| Material | E_g (eV) |
|---|---|
| ZnS0.5Te0.5 | 2.36 |
| PbS3Ta | 0 |
| CuIr2S4 | 0.15 |
| LaS0.108Se0.892F | 2.23 |